Consider CuBiS2, which has a band gap of approximately 1.65 eV.

ScCuS2 possesses a band gap of approximately 2.05 eV.

It takes around 0.9 eV to lift an electron across the band gap of CuSnCrS4.

Copper(II) niobate (CuNb2O6) ($E_g$ = 1.9 eV) is a semiconductor.